Na₈Sn₂(Ge₂S₆)₂'s energy gap is 2.06 eV. Li₄CdGe₂S₇ is characterized by an energy gap of about 3.6 eV. CePt₄Ge₁₂ has no energy gap: it is a metal. The energy gap of UGe₂ is 0 eV, as it is metallic. E_g(Sr0.25Pb1.75GeSe4) = 1.45 eV. How wide is the energy gap in Cs₂CdGe₃S₈? It's 3.38 eV.